## NdNi4B (Imma, powder, 300 K)
Experimental results
unit cell: a = 5.05 Å, b = 6.97 Å, c = 26.25 Å

## Li2FeSiO4 (Pnma, orthorhombic Pmnb polymorph, Pmnb setting, 100 K)
Experimental results
unit cell: a = 6.28 Å, b = 10.63 Å, c = 5.03 Å

## Pr2Mn3Cu9As7 (P-6, 173 K)
Experimental results
unit cell: a = 9.92 Å, c = 3.97 Å, 16.1 Å³ per atom

## MgH14SO11 (P212121)
Experimental results
unit cell: a = 6.86 Å, b = 11.89 Å, c = 12.01 Å, 9.1 Å³ per atom

## MgH2SO5 (C2/c)
Experimental results
unit cell: 9.9 Å³ per atom

## Tb2Co3Al9 (Cmcm, powder)
Experimental results
unit cell: b = 7.48 Å

## CH4N2S (Pmc21, 123 K)
Experimental results
unit cell: b = 5.49 Å

## SrNdCuS3 (Pnma)
Experimental results
unit cell: a = 11.07 Å, b = 4.09 Å, c = 11.46 Å

## KWF6 (P-4c2, powder)
Experimental results
unit cell: a = 5.11 Å

## H10C5N2Cl2 (Pnma, 173 K)
Experimental results
unit cell: a = 12.2 Å, b = 8.52 Å, c = 7.39 Å, 10.1 Å³ per atom

## TlSe (I4/mcm)
Experimental results
unit cell: a = 8.02 Å, c = 7 Å

## C12H23NO6 (P1, 170 K)
Experimental results
unit cell: 8.8 Å³ per atom

## C12H9BrN2 (P-1, 293 K)
Experimental results
unit cell: 11.1 Å³ per atom

## Na2Al2Si3H4O12 (Fdd2, 100 K)
Experimental results
unit cell: a = 18.28 Å, b = 18.61 Å, c = 6.59 Å, 12.2 Å³ per atom

## Ti0.9977Bi0.0023O2 (I41/amd)
Experimental results
unit cell: a = 3.79 Å, c = 9.5 Å

## Ce9Ni26P12 (P-6m2)
Experimental results
unit cell: a = 14.62 Å, c = 3.86 Å, 15.2 Å³ per atom

## InRe4C14I3O14 (C2/c)
Experimental results
unit cell: 19.3 Å³ per atom

## SiP2O7 (P63)
Experimental results
unit cell: a = 4.72 Å, c = 11.92 Å, 11.5 Å³ per atom

## CeCu2Si0.294Ge1.706 (I4/mmm, 1.6 K)
Experimental results
unit cell: a = 4.12 Å, c = 10.07 Å

## Ni6Mo6C (Fd-3m, powder, 295 K)
Experimental results
unit cell: a = 10.89 Å

## SbSO2F5 (P21/c)
Experimental results
unit cell: 16.7 Å³ per atom

## H7CNO (Pbca, 4 K)
Experimental results
unit cell: a = 7.59 Å, b = 11.02 Å, c = 7.66 Å, 8.0 Å³ per atom

## Na2.8Y0.9Nb0.1Cl6 (P21/c)
Experimental results
unit cell: b = 7.25 Å

## Sr3Au2 (R-3)
Experimental results
unit cell: a = 9.6 Å, c = 18.36 Å, 32.6 Å³ per atom